Table 5. Energy gap of some solids
Material	E_g (eV)
dysprosium (Dy)	0
dysprosium oxychloride (DyOCl)	5.72